{"formula": "Zr (P63/mmc, (0001) face): Change of the first interlayer spacing at the clean Zr(0001) surface, in % of the bulk spacing (negative is a contraction; given as about 1.6%)", "source": "experimental", "value [%]": -1.6}
{"formula": "GaSe (P-6m2, nanoindentation): Approximate relative increase in indentation hardness of epsilon-GaSe on doping with up to 0.04 mass% Ag, from 8 kgf/mm2 undoped to about 10.7 kgf/mm2 (positive means harder)", "source": "experimental", "value [%]": 30}
{"formula": "CdS (Fm-3m): Approximate size of the volume drop when rock-salt CdS transforms to the low-temperature-KCN-type polymorph near 560 kbar at room temperature, from the diffraction-measured cells (positive: the new phase is denser)", "source": "experimental", "value [%]": 0.8}
{"formula": "SiC (F-43m, 6-layer polytype, along c, 295 K): Approximate excess of the room-temperature thermal conductivity of zinc-blende 3C-SiC (over 500 W/(m K)) over the c-axis value of hexagonal 6H-SiC (P63mc), as a percentage of the 6H value; positive means that going from cubic to 6H lowers the conductivity", "source": "experimental", "value [%]": 50}
{"formula": "SrCuO2 (Cmcm): Shrinkage of the unit-cell volume when 10% of the Sr is replaced by Ca, relative to undoped SrCuO2 (positive means a smaller cell)", "source": "experimental", "value [%]": 1}
{"formula": "InSb (F-43m, film): Share of the Bi atoms that sit substitutionally on Sb sites, in InSb1-xBix with about 1.5% Bi (near the instrument's sensitivity limit)", "source": "experimental", "value [%]": 98}
{"formula": "NaFeAs (P4/nmm, powder, 298 K): Approximate contraction of the unit-cell volume when 20% of the Fe in NaFeAs is replaced by Co, relative to undoped NaFeAs (positive means the cell shrinks)", "source": "experimental", "value [%]": 1}
{"formula": "AlN (P63mc): Volume decrease from wurtzite to rocksalt AlN, for rocksalt quenched from 16.5 GPa and 1400-1600 degC (positive means rocksalt is smaller)", "source": "experimental", "value [%]": 20.6}
{"formula": "V (Im-3m, (110) face): Relaxation of the first interlayer spacing at the clean (110) surface of a thick vanadium crystal, as a percentage of the bulk (110) spacing; negative is a contraction (uncertainty ±0.93%)", "source": "experimental", "value [%]": -0.93}
{"formula": "Rh (Fm-3m, surface, (100) face, fcc): clean surface, change of first interlayer spacing d12 relative to bulk 1.902 A", "source": "experimental", "value [%]": 1}
{"formula": "Co2P (P-62m, powder): Greatest decrease in the unit-cell volume of hexagonal (Co,Ni)2P as Co replaces Ni, over the solid solution's range from Ni2P to about 75 mol% Co2P (positive means the Co-rich cell is smaller, so Ni expands it)", "source": "experimental", "value [%]": 2.3}
{"formula": "CaSiO3 (P-1): Ge occupancy of T3, the tetrahedral site that Ge prefers (against 15.3% on T1 and 15.4% on T2), in wollastonite with 25% of all Si replaced by Ge, grown at about 1500 K", "source": "experimental", "value [%]": 44.2}